CuSm₃GeS₇ is characterized by a forbidden gap of about 2.29 eV. LaFS0.25Se0.75 has a forbidden gap of 2.28 eV. Zn₂In₂S₅ is a semiconductor. Its forbidden gap is 2.62 eV. MgMo₆S₈ is metallic, so its forbidden gap is 0 eV.